ThNiAsN
Energy gap: 0 eV

Th₃As₄
Energy gap: 0.43 eV